Li3GaN2 is a wide-gap material. Its band gap is approximately 4.15 eV.

For MnGa2Se4, the band gap is 2.5 eV.